For Rb2PtI6, the energy gap is about 1.33 eV.

CePt is a metallic conductor, and has no energy gap.

Mn3Pt is a metal (Eg = 0 eV).

PtSn4 is a metal (Eg = 0 eV).

PrSi has no energy gap: it is a metal.

Pr5Si3 has no energy gap: it is a metal.

For PrZnAsO, Eg = 1.9 eV.

For Pr, the energy gap is zero.

Take the energy gap of Pr3IrO7 to be 0.5 eV.

For Pr2TeO2, the energy gap is 2.6 eV.